CuInS0.4Se1.6 is a semiconductor with an energy gap of around 0.99 eV. HgIn₂S₄ is characterized by an energy gap of 2.0 eV.